Table 7. Gap of some solids
Material	E_g (eV)
GaN	3.4
CdGa2S4	3.44
ThGa2	0
Ga2Se1.2Te1.8	1.3
LaGaS2O	3.0
GaV	0
GaInO3	3.3
CdGa4Sb4Te	0.8
Fe1.4Ga0.6O3	2.46
CdGaInS4	2.58